composition & method & value [1e21 V/m2] \\
\hline
Sr2RuO4 (I4/mmm, polycrystal, 20 K): Local environment of a dilute Cd atom (under 1 ppm) on the Ru site of Sr2RuO4: magnitude of the principal electric-field gradient Vzz at the 111Cd nucleus at 20 K (sign not measured; quadrupole moment taken as 0.83 b) & experiment & 4.56 \\